Krypton has a band gap of about 11.61 eV.

For KSrPS4, the band gap is around 3.92 eV.

The accepted value for the band gap of potassium silicofluoride is around 9.6 eV.

The conduction band of KEuPSe4 lies 1.88 eV above its valence band.